Forbidden gap
- Nb₃Au: 0 eV
- Nb₂CCl₂: 0 eV
- CuNbN₂: 1.3 eV
- Ca₂Nb₂O₇: 4.3 eV
- SbNbO₄: 3.1 eV
- Bi₂GaNbO₇: 2.75 eV